| Crystal | $E_g$ (eV) |
|---|---|
| Li0.02Mg0.99Zr0.99N2 | 2.0 |
| zirconium pentatelluride | 0.07 |
| Zr4Pd2O | 0 |
| zirconium dioxide | 5.8 |
| CuZr2 | 0 |
| NaZrCuSe3 | 1.0 |